Band-gap energy
- Cs₂Tl₂Cl₆: 2.5 eV
- CsZn0.25W1.75O6: 3.5 eV